Ag3Sb
Gap: 0 eV

Pb3Sb8S15
Gap: 1.6 eV

PbBi0.4Sb1.6Te4
Gap: 0.16 eV

Sr2Sb2S3O2
Gap: 2.44 eV